The band gap is 1.0 eV for trirubidium antimonide, 2.74 eV for rubidium germanium tribromide, 2.94 eV for RbPb₂Br₄I, 0.58 eV for RbZn₄As₃, 4.84 eV for RbH₃(SeO₃)₂, 3.26 eV for RbGaGeS₄, 3.54 eV for Rb₃Ti₃P₅O₂₀, 2.4 eV for Rb₂Hg₃Sn₂S₈, 5.35 eV for RbCdCO₃F and 2.05 eV for RbZnAgS₂.